Ba₃In₂Ag₂Se₂O₅ has a band gap of 1.44 eV. Another example is AgAlS₂, with a band gap of around 3.13 eV.